What is the band gap of Ge₁₀Lu₅Rh₄? It has none, as it is a metal. How wide is the band gap in Ge0.825Sn0.175? It's 0.38 eV. Li0.9Zn0.1Ge1.9Ga0.1N3 is a wide-gap material whose band gap is 3.72 eV. Cu2GeS2.4Se0.6's band gap is 1.57 eV. Sr1.31Pb0.69GeSe4 is a semiconductor whose band gap is 1.65 eV. Sm(FeGe)₂ has no band gap: it is a metal.